Table 5. Bandgap of some solids
Material	Eg (eV)
LiIn(IO3)4	4.27
CuGa0.25In0.75Se2	1.13